Experimental results

By experiment, one obtains for C3HCl2 (P21/c, 150 K) a unit cell of 15.63 Å³ per atom. Measurements on Zr0.86Sc3.18Al11.97 (Pm-3m) yield a unit cell of a = 4.095 Å. By experiment, one obtains for SmRh6Ge4 (P-6m2) a unit cell of a = 7.143 Å, c = 3.826 Å. By experiment, one obtains for Ru(CO)4 (Ibam, powder, 295 K) a unit cell of c = 5.72 Å.